Forbidden gap
- Mo7Ir3: 0 eV
- KAl0.33Te1.67O6: 2.05 eV
- potassium trivanadate (KV3O8): 1.91 eV
- K2Sn2S5: 2.36 eV
- K(NiS)2: 0 eV
- K2CdSnS4: 2.2 eV
- K3GeS3(OH)(H2O): 3.7 eV
- potassium triniobate (KNb3O8): 3.7 eV
- potassium silicofluoride (K2SiF6): 9.6 eV
- NaK3Sn3Se8: 2.2 eV